Tl2Mo6Se6 has no energy gap: it is a metal. The accepted value for the energy gap of KZrCuSe3 is about 0.9 eV. Sr2GaO3CuSe is known to have an energy gap of 1.86 eV. SrSe possesses an energy gap of 3.81 eV.